Experimental results

## Co (P63/mmc): Size of the apparent moment per Cr atom, antiparallel to the Co moments, inferred from the near-linear fall of the saturation magnetisation of Co-rich Co-Cr alloys with Cr content when that fall is ascribed to the Cr atoms (not a site-resolved moment)
Experimental results
value: 4.25 muB per Cr atom

## CrGeTe3 (R-3, film, 4.2 K): Saturation moment per Cr atom of each added layer (±0.2), from the slope of the areal magnetisation, which rises linearly with layer number in sheets 2 to 16 layers thick; about one layer of the flake is magnetically inactive
Experimental results
value: 2.2 muB per Cr atom